GaTe0.6Se0.4
Bandgap: 1.78 eV

Ga0.2In1.8Se3
Bandgap: 1.98 eV

BaGa2SnSe6
Bandgap: 1.95 eV

Nb5Ga3
Bandgap: 0 eV

Ga
Bandgap: 0 eV

CoGa2O4
Bandgap: 3.55 eV